MnSi is a metal ($E_g$ = 0 eV). Pd2Si is a metallic conductor, and has no bandgap. With a bandgap of 0.35 eV, CrSi2 is a narrow-gap material. What is the bandgap of Cu1.93Zn0.98Si1.03Se4? It is 2.22 eV. The valence and conduction bands of Na2SrSiS4 are separated by around 3.87 eV. The bandgap in Ba0.42Sr0.58Si2 amounts to about 1.17 eV.